Table 9. Band gap of some solids
Material	$E_g$ (eV)
La(OH)SO₄	5.18
HfS0.8Se1.2	1.54
BaZrS₃	1.81
Li₄GeS₄	4.13
Cs₂CdGe₃S₈	3.38
Rb₂Hg₃Sn₂S₈	2.4